CuSbS2 (Eg = 1.5 eV) is a semiconductor. PbSb2S4 has a band gap of around 1.13 eV. EuPd2Sb2 is a metal (Eg = 0 eV). Rb3Sb possesses a band gap of approximately 1.0 eV. Cd(SbO3)2 is a wide-gap material whose band gap is approximately 3.48 eV. Sb5O7I is a wide-gap material whose band gap is about 3.3 eV. LaVSb3 is a metal (Eg = 0 eV). Cu3SbSe3 exhibits a band gap of about 0.95 eV. For Pb7Sb8S19, Eg = 1.4 eV. It takes about 0.16 eV to lift an electron across the band gap of PbBi0.4Sb1.6Te4.